The band gap of NaH3(SeO3)2 is 4.95 eV. For NaInS2, Eg = 2.3 eV. For Na6ZnS4, the band gap is 3.47 eV. It takes 3.9 eV to lift an electron across the band gap of NaInO2. NaYbSe2 possesses a band gap of about 1.9 eV. NaCl is known to have a band gap of about 8.7 eV.